NiAl₃ is a metal, with no gap.

What is the gap of LiSrAlF₆? It is about 10.4 eV.

With a gap of 2.5 eV, Al₄SiC₄ is a semiconductor.

AlNiU is a metal ($E_g$ = 0 eV).

How wide is the gap in Li₃AlN₂? It's about 4.4 eV.

The valence and conduction bands of CuAlBr₃Cl are separated by 4.39 eV.